Table 2. Band gap of some solids
Material	Eg (eV)
FeNb₂O₆	2.08
Fe₂P	0
FeSn	0
YFeO₃	2.6
YbFeO₃	2.1
FeP₄	0.32